| Material | E_g (eV) |
|---|---|
| C₂₆H₁₆ | 1.4 |
| Sc₃NiC₄ | 0 |
| Gd₂CCl₂ | 0.39 |
| Nb₂AsC | 0 |